Ag5P(S2Cl)2
Forbidden gap: 2.71 eV

AgPbBiSe3
Forbidden gap: 0.48 eV